CeN is a metal, with no energy gap.

BeGeN₂'s energy gap is 4.9 eV.